Bandgap
- C₈H₂₂N₂O₂₀: 4.01 eV
- Ba₃In₂Cu₂Se₂O₅: 1.32 eV